SrLa₂Ti₃O₁₀ is known to have a band gap of 3.14 eV. SrTiN₂ has a 1.63 eV band gap. Nb0.875Ti0.125 is metallic, so its band gap is 0 eV. Consider Ti0.77Ge0.23O2, which has a band gap of approximately 3.03 eV. Ti₂Co is a metal, with no band gap. TiSiRu₂ (Eg = 0.24 eV) is a narrow-gap material. How wide is the band gap in Bi0.5Na0.5TiO3? It's approximately 3.3 eV. How wide is the band gap in LiCu₃TiTe₄? It's around 1.34 eV. La₄Ti₃O₁₂ possesses a band gap of 3.9 eV. Cs₂TiBr₂I₄ has a band gap of 1.04 eV.